{"formula": "InP (F-43m, nanostructure): Linear temperature coefficient of the E2(high) Raman frequency of wurtzite InP over 123-873 K (negative: softens on heating), against -0.01568 cm-1/K for the TO mode of zinc blende InP in the same study", "source": "lab-measured", "value [cm-1/K]": -0.01673}